Measured properties

As measured, CuHgSBr (Pbam) is found to have a unit cell of a = 10.045 Å, b = 18.32 Å, c = 4.128 Å, 23.74 Å³ per atom.

K2Cr3As3 (P-6m2, hexagonal quasi-one-dimensional, 300 K) was studied experimentally, and its unit cell equals a = 9.983 Å, c = 4.23 Å.

GdMgNi4 (F-43m, powder) was studied experimentally, and its unit cell equals a = 7.037 Å.

KCuC2 (P42/mmc) was studied experimentally, and its unit cell equals a = 4.91 Å, c = 7.608 Å, 22.92 Å³ per atom.